CeNiGe3 is metallic, so its band gap is 0 eV. How wide is the band gap in SrGeO3 (Pm-3m)? It's approximately 2.7 eV. CoGe has no band gap: it is a metal. The band gap in GeSe amounts to 1.16 eV. The band gap of CeNi2Ge2 is 0 eV, as it is metallic. SrGeOS2 is a wide-gap material with a band gap of 3.9 eV. Li2GeTeO6 is known to have a band gap of about 4.65 eV. Sr2ZnGe2OS6 possesses a band gap of 3.3 eV. With a band gap of 0.3 eV, GeV4S8 (F-43m) is a narrow-gap material. The valence and conduction bands of Cs2HgGe3S8 are separated by 3.27 eV.